Some typical values of the gap are 2.91 eV for C₂₀H₆F₁₂N₂S₂ and 1.4 eV for C₂₆H₁₆.